Experimental results

| compound | electrode voltage [V], measured |
|---|---|
| LiC6 (P6/mmm, roughly, between stage 1 and ordered stage 2, at 23 °C, by galvanostatic cycling, on a composite graphite electrode, for Li) | 0.08 |